{"formula": "LiAl(SiO3)2 (C2/c)", "source": "measured", "elastic constant C35 [GPa]": 4}
{"formula": "Bi(BO2)3 (C2, 293 K)", "source": "measured", "elastic constant C35 [GPa]": -70.8}